Laboratory data

UGaNi (P-62m) | experimental | unit cell a = 6.701 Å, c = 4.009 Å, 17.32 Å³ per atom
LaCu1.25As2 (I4/mmm) | experimental | unit cell a = 4.096 Å, c = 20.224 Å
NaCa6TiSi4O18 (P-1) | experimental | unit cell 13.02 Å³ per atom
HoOCl (P4/nmm, powder) | experimental | unit cell a = 3.893 Å, c = 6.602 Å
Na2MnGaF7 (P3121) | experimental | unit cell a = 7.401 Å, c = 18.091 Å, 13.00 Å³ per atom
Bi2O2Se (I4/mmm, body-centred tetragonal layered) | experimental | unit cell a = 3.89 Å
Ce0.32La0.68B5.46 (Pm-3m) | experimental | unit cell a = 4.152 Å
Lu8Te (P-62m) | experimental | unit cell a = 9 Å, c = 3.687 Å, 28.74 Å³ per atom